| Compound | Eg (eV) |
|---|---|
| Rb2PtI6 | 1.33 |
| BiPt | 0 |